Laboratory data

When Mn5O8 (C2/m, at 9 K, by neutron diffraction, on a powder) is measured, the direction of the moments is perpendicular to the 5.7 Å axis. When AuNdSn (P63mc, at 1.6 K, by neutron diffraction) is measured, the direction of the moments is at 30° to c.